Ag2CdSiS4 is known to have a band gap of approximately 2.56 eV. Consider CdAg2(PS3)2, which has a band gap of approximately 2.49 eV. ZnS has a band gap of 3.67 eV. Another example is K2ZnS2, with a band gap of 3.9 eV. SiSn2S4 is characterized by a band gap of approximately 2.0 eV. The conduction band of Zn3In2S6 lies 2.81 eV above its valence band. It takes around 4.43 eV to lift an electron across the band gap of BaGeOS2. CrPS4 (C2) is a semiconductor whose band gap is about 2.0 eV. Li4MgGe2S7 is a wide-gap material with a band gap of 4.12 eV. CsGaS3's band gap is approximately 2.78 eV.